Y2Ta2O5N2
Band-gap energy: 2.2 eV

LiNb0.75Ta0.25O3
Band-gap energy: 4.1 eV